Values from experiment

## Ga2O3 (R-3c, film): Frequency of the second-lowest Eu infrared TO phonon of corundum Ga2O3 with 15% of Ga replaced by Al; up from 332.4 cm-1 with no Al
Measured results
value: 341.2 cm-1

## Sn (I41/amd, 300 K): Frequency of the B1g Raman mode (optical phonon along c) of β-Sn compressed to 10.86 GPa at 300 K, up from 40.0 cm-1 at 0 GPa
Measured results
value: 52.1 cm-1

## ScN (Fm-3m, film): Approximate position of the upper of two disorder-activated optical Raman peaks (local modes at the Ti and Sc sites, not zone-centre phonons) of rocksalt Sc0.81Ti0.19N (19% of Sc replaced by Ti); it rises with Ti content, to 640 cm-1 at 88% Ti
Measured results
value: 570 cm-1

## Ga2O3 (R-3c, film): Frequency of the second-highest Eu infrared TO phonon of corundum Ga2O3 with 26% of Ga replaced by Al; up from 474.3 cm-1 with no Al
Measured results
value: 502.9 cm-1

## MgSiO3 (Pnma, polycrystal): Crystal-field stabilisation energy per Fe2+ ion on the Mg site of Mg0.94Fe0.06SiO3 perovskite (positive is stabilising; not a substitution or mixing enthalpy), from its absorption bands with the ground-state splitting taken as 500 cm-1
Measured results
value: 4350 cm-1

## GaP (F-43m): Approximate frequency of the local vibrational mode of dilute Al in GaP, the limit to which the AlP-like TO and LO branches of Ga(1-x)Al(x)P converge as x goes to 0
Measured results
value: 440 cm-1

## SiO2 (P3221, 293 K): Frequency of the strongest A1 Raman line of alpha-quartz-type Si1-xGexO2 with 98.2% of Si replaced by Ge (x = 0.982), down from 463.6 cm-1 in pure quartz
Measured results
value: 442.3 cm-1

## AlN (P63mc, film): Frequency of the GaN-like E2(high) Raman mode in wurtzite AlN with 25% of the Al replaced by Ga; it lies below the AlN-like E2(high) mode and falls as Ga increases
Measured results
value: 607 cm-1

## GaP (F-43m): Frequency of the vibrational gap mode of dilute 11B on a Ga site in GaP, lying between the host's acoustic and optical bands
Measured results
value: 283.1 cm-1

## SnSe (Fm-3m): Approximate longitudinal-optical (LO) phonon frequency of rock-salt Sn0.25Pb0.75Se (75% of Sn replaced by Pb), seen as a step in far-infrared reflectivity. An absolute frequency, not a shift; constant within 1% over the temperatures studied (40-280 K)
Measured results
value: 145 cm-1

## NbTe4 (P4/mcc, 295 K): Approximate frequency of the additional Ta-like high-frequency Eg Raman mode in mixed Nb1-xTaxTe4 crystals at intermediate Ta fractions, at room temperature; it stays near its TaTe4 frequency, while the Nb-like Eg mode stays near 213 cm-1 (two-mode behaviour)
Measured results
value: 170 cm-1

## Kr (P63/mmc, 295 K): Frequency of the Raman-active E2g phonon of hcp krypton compressed to 75 GPa at room temperature (applied pressure, not uniaxial stress); it has risen with compression from 90 cm-1 at about 20 GPa
Measured results
value: 145 cm-1

## HgTe (F-43m, 300 K): Frequency (not a shift) of the strongest component of the HgTe-like TO phonon band in Hg1-xCdxTe with x = 0.06, at 300 K
Measured results
value: 123.2 cm-1

## Sb2Te3 (R-3m, powder): Frequency of the A1g(1) Raman mode with 10% of the Sb replaced by Bi (Bi0.2Sb1.8Te3), down from a literature value of 70.6 cm-1 in pure Sb2Te3
Measured results
value: 68 cm-1

## CdSe (F-43m, 300 K): Main TO phonon frequency of zincblende Cd1-xZnxSe at x = 0.94 (205.4 cm-1 in pure ZnSe; it rises with Zn content)
Measured results
value: 203.3 cm-1

## CdTe (F-43m, film, 300 K): Frequency of the ZnTe-like longitudinal optical (LO) phonon in Cd1-xZnxTe at x = 0.32; it rises with x towards 205.6 cm-1 in pure ZnTe
Measured results
value: 190.2 cm-1

## TePb (Fm-3m, 295 K): Approximate wavenumber of the lower of two local vibrational modes assigned to Gd impurities in PbTe, at room temperature (Gd content not stated in the abstract)
Measured results
value: 155 cm-1

## TiS3 (P21/m): Frequency of the Raman B4g mode of TiS3 with 20% of Ti replaced by Zr, the lowest in the Ti1-xZrxS3 series (the highest is 245 cm-1, in ZrS3)
Measured results
value: 230 cm-1

## GaCuS2 (I-42d): Energy of the sharp infrared luminescence line of the Fe dopant in CuGaS2, assigned to the internal crystal-field transition of tetrahedral Fe3+ from its 4T1 excited state down to its 6A1 ground state
Measured results
value: 4942 cm-1

## TePb (Fm-3m, 295 K): Approximate wavenumber of the higher of two local vibrational modes assigned to Gd impurities in PbTe, at room temperature (Gd content not stated in the abstract)
Measured results
value: 230 cm-1

## CdSe (F-43m): Approximate frequency of a weak low-temperature infrared feature in Te-rich zinc-blende CdSe1-xTex, assigned to the localized vibration of Se on a Te site (the limit of the CdSe-like mode as nearly all Se is replaced by Te)
Measured results
value: 175 cm-1

## Si (Fd-3m, diamond cubic): phonon deformation potential q/(2 omega0): shift of doubly-degenerate optical modes per unit [100] uniaxial strain
Measured results
value: -601 cm-1